Band gap
- TlNi₂Se₂: 0 eV
- TlS: 0.9 eV
- Tl₂In₂SeS₃: 2.19 eV
- TlInGe₂Se₆: 2.38 eV